| composition | value [A], lab-measured |
|---|---|
| LuMn6Sn6 (P6/mmm, powder): lattice constant c (chemical cell) of the crystal, which is antiferromagnetic below 395 K | 8.9889 |
| Mn3Ga (P63/mmc, polycrystal, 300 K): Room-temperature lattice constant a of Mn3Ga in the tetragonal D022 (I4/mmm) structure instead of the hexagonal P63/mmc one | 3.909 |
| MoP (P-6m2, powder, 295 K): Lattice constant a (absolute value) under 10.3 GPa of hydrostatic pressure at room temperature; it shrinks from 3.2203 A at 0.8 GPa in the same run | 3.1705 |
| CaO (Fm-3m, powder, 295 K): Cd-O nearest-neighbour bond length in rock-salt CaO with 40% of the Ca replaced by Cd, at room temperature | 2.368 |
| Cu3Sn (Pmmn, powder, 973 K): Edge of the bcc subcell (half the cubic lattice constant) of the high-temperature Fm-3m (D03) γ phase of Cu3Sn, at 24 at% Sn and 700 °C | 3.0567 |
| LiFeAs (P4/nmm, 90 K): Lattice constant a of LiFeAs at 90 K in its observed state without magnetic order (no magnetic or structural transition on cooling); the value itself, not a change | 3.7703 |
| K2PdBr4 (P4/mmm, 290 K): Mean Pd–halogen bond length over the shared Br/Cl site in K2PdBr1.52Cl2.48 (62% of Br replaced by Cl), shorter than the 2.444 Å of pure K2PdBr4 | 2.385 |
| CuGeO3 (Pmma, powder, 78 K): Ni–O distance to the two apical oxygens for Ni on the Cu site at 2% Ni, shorter than the host's apical Cu–O distance of 2.78 Å (of two similarly good EXAFS fits, the one that agrees with ionic radii) | 2.26 |